The bandgap of Cu1.95Zn1.1Sn0.96Se4 is approximately 1.01 eV. Nd4Se3O4 and BaGa4Se7 have bandgaps of 1.87 and 2.64 eV, respectively. Eg(Sr4V2(Se2O7)3) = 2.66 eV. SnS1.74Se0.26 is a semiconductor with a bandgap of approximately 1.92 eV. The bandgap of CsCdCeSe3 is 2.4 eV. YbSe is a semiconductor. Its bandgap is 1.35 eV. Take the bandgap of Ba2GaSe4 to be about 1.63 eV. Zn0.97Cd0.03Se has a bandgap of 2.66 eV. Bi2Te2Se has a bandgap of 0.3 eV.